Some typical values of the energy gap are 0 eV for CoU6, 2.1 eV for uranous oxide (UO2), 3.8 eV for U3F12(H2O), 0 eV for Ru2UZn20, 0 eV for UAu2Si2, 2.3 eV for uranium(VI) oxide (UO3), 0 eV for UPtGa, 0 eV for URuSn, 0 eV for UPdSb and 0 eV for U2RhIn8.